The forbidden gap of LuBi is 0 eV, as it is metallic.

BaZnBi2 is a metallic conductor, and has no forbidden gap.

Take the forbidden gap of Bi2S3 to be 1.3 eV.

BiCu has no forbidden gap: it is a metal.

Hg3Bi2S2Cl8 is characterized by a forbidden gap of 3.26 eV.

The forbidden gap of CoBi3 is 0 eV, as it is metallic.